Cd0.2595Hg0.7405Te possesses a band gap of 0.16 eV.

Cd0.908Zn0.092Te (E_g = 1.56 eV) is a semiconductor.

TaTe₄ is a metallic conductor, and has no band gap.

For TaPdTe₅, the band gap is zero.